RuSb2 is a narrow-gap material with a band gap of 0.3 eV. CeSbSe2O is known to have a band gap of about 0.6 eV. For Eu(CdSb)2, the band gap is around 0.52 eV. PdSb2 is a metal ($E_g$ = 0 eV). The band gap of Bi1.5Sb0.5Te1.7Se1.3 (0.24 eV) is narrower than that of Sr(ZnSb)2 (0.27 eV).